Table 4. Bandgap of some solids
Material	Eg (eV)
RbBr	7.4
RbPb2Br5	3.51
Cs2SnCl4.86Br1.14	4.03
CsSnBr0.99Cl2.01	2.42